The accepted value for the energy gap of Sn₃PO₅F is around 3.62 eV. Ca₂P₂O₇ (Eg = 8.3 eV) is an insulator. Mg₃Pb₃TeP₂O₁₄ exhibits an energy gap of 4.96 eV. Another example is InP, with an energy gap of about 1.35 eV. With an energy gap of approximately 2.39 eV, KAgPSe₃ is a semiconductor. For C₂₂H₁₈NPCuI, Eg = 2.3 eV. Consider LiCdP, which has an energy gap of 1.3 eV. The energy gap of MoNiP is 0 eV, as it is metallic. It takes 0.19 eV to lift an electron across the energy gap of As0.41P0.59. PdPS is characterized by an energy gap of 1.4 eV.